- BaVS3 (P63/mmc, along c, 295 K): resistivity (lab-measured) 700 μΩ cm
- Gd (P63/mmc, along c, 295 K): resistivity (lab-measured) 121.7 μΩ cm
- HfSi2 (Cmcm, 295 K): resistivity (lab-measured) 50 μΩ cm
- LiTi2O4 (Fd-3m, film, 295 K): resistivity (lab-measured) 500 μΩ cm
- Co (P63/mmc, hcp, 300 K): resistivity (lab-measured) 6 μΩ cm
- ErNi2B2C (I4/mmm, in the basal plane, 295 K): resistivity (lab-measured) 47.8 μΩ cm
- Ti2AlC (P63/mmc, 295 K): resistivity (lab-measured) 36 μΩ cm
- IrTe2 (C2/m, polycrystal, 300 K): resistivity (lab-measured) 120 μΩ cm
- Ce (Fm-3m, polycrystal, 295 K): resistivity (lab-measured) 74.4 μΩ cm
- Fe3Se4 (C2/m, polycrystal, 300 K): resistivity (lab-measured) 700 μΩ cm
- KCu4S3 (P4/mmm, in the basal plane, 295 K): resistivity (lab-measured) 120 μΩ cm
- SrFeO3 (Pm-3m, film, 295 K): resistivity (lab-measured) 750 μΩ cm